Some typical values of the gap are 0 eV for CeCoSi3 and 3.22 eV for cobalt(II) tantalate.